Energy gap
- Ba3GeTeS4: 2.5 eV
- BaHf0.057Zr0.943S3: 1.87 eV
- Ba3ScInO5Cu2S2: 2.41 eV
- BaHf0.331Zr0.669S3: 1.88 eV
- BaHgGeSe4: 2.49 eV
- barium zirconium oxide: 5.3 eV